PbBi4Te7 possesses a bandgap of 0.2 eV. Ga2Se0.6Te2.4 is a semiconductor with a bandgap of 1.2 eV. Another example is In2Cu0.9AgTe4, with a bandgap of about 0.89 eV. NdTe2 has a bandgap of 0.48 eV.